For ZnV2O6, $E_g$ = 2.09 eV.

ZnSe exhibits a gap of 2.7 eV.